Experimental results

ScN (Fm-3m, film): Poisson ratio ν of an epitaxial ScN(001) layer under a small compressive biaxial strain in the (001) plane (uncertainty ±0.04). With tensile strain positive, the out-of-plane strain is −2ν/(1−ν) times the in-plane strain, so a positive ν means that in-plane compression expands the lattice along [001] by measurement -> value 0.2 1
LaScO3 (Pnma, powder, 295 K): Orthorhombic strain s = 2(b - a)/(a + b), Pbnm axes, with 40% of the La replaced by Y (up from 0.019 in LaScO3) by measurement -> value 0.032 1
Sn (I41/amd, 295 K): Electrical resistance of white tin at room temperature under a pressure of 20,000 kg/cm2 (1.96 GPa), divided by its resistance at 1 atm; below 1 means that pressure lowers it (resistance ratio, not corrected for the change of dimensions) by measurement -> value 0.837 1
BN (P63/mmc, powder): Pressure derivative dK/dP at zero pressure of the isothermal bulk modulus of hexagonal BN at room temperature, from a third-order Birch-Murnaghan fit over 0-9.5 GPa of hydrostatic pressure with K0 = 27.4 GPa; positive means stiffening on compression (uncertainty 0.8) by measurement -> value 11.4 1
NaF (Fm-3m, powder, 300 K): Pressure derivative dK/dP of the isothermal bulk modulus of rock-salt NaF at zero pressure and room temperature (positive: stiffens under pressure); Birch-Murnaghan P-V-T fit with K0 = 46 GPa by measurement -> value 4.5 1
BaS (Fm-3m): Volume of rocksalt BaS compressed to its B1-to-B2 transition pressure of 6.5 GPa, as a fraction of its zero-pressure volume (V/V0) by measurement -> value 0.896 1
RuBr3 (R-3, powder, alpha, rhombohedral honeycomb layered, 300 K): B0' from Murnaghan fit of V(P) with V0 fixed by measurement -> value 6.1 1
C10H8 (P21/c): Mode Grüneisen parameter -dlnν/dlnV of the intermolecular Raman mode at 126 cm-1 (ambient), from its shift under pressure; positive = stiffens on compression by measurement -> value 2.9 1